The conduction band of strontia (SrO) lies approximately 5.8 eV above its valence band. Sr2GaO3CuS is a semiconductor whose band gap is about 2.43 eV.